RuS₂ is known to have a band gap of approximately 1.3 eV.

The band gap of RuAs₂ (0.8 eV) is narrower than that of RuSb₂Te (1.2 eV).

The band gap of Sn₇Ru₃ is 0 eV, as it is metallic.